Table 9. Band-gap energy of some solids
Material	Eg (eV)
V2PbO6	2.6
Pb0.8Sn0.2S	1.22
CsPbBr1.5Cl1.5	2.72
CsPbBr1.8Cl1.2	2.53